Values from experiment

[measured] HfSiSe (P4/nmm): unit cell = a = 3.63 Å, c = 8.32 Å, 18.27 Å³ per atom
[measured] AlTlF4 (P4/mmm): unit cell = a = 3.616 Å, c = 6.366 Å, 13.87 Å³ per atom
[measured] LaCuSn (P63/mmc, powder): unit cell = a = 4.583 Å, c = 8.173 Å
[measured] PrCdAsO (P4/nmm): unit cell = c = 9.136 Å
[measured] Nb3Rh0.95Pd0.05 (Pm-3n): unit cell = a = 5.134 Å
[measured] CaTiGeO5 (P21/c, 293 K): unit cell = b = 8.885 Å
[measured] NaNbO3 (Pmmn): unit cell = a = 7.854 Å, b = 23.546 Å, c = 7.857 Å, 12.11 Å³ per atom
[measured] LuNiO3 (P21/c): unit cell = 10.31 Å³ per atom